Gap
- Cd3In2Te6: 1.16 eV
- Cd4GeSe6: 1.77 eV
- CeMgZn2: 0 eV
- Cs2NaLu0.995Ce0.005Br6: 6.46 eV
- KCeSe4: 1.59 eV
- CeCu2Si2: 0 eV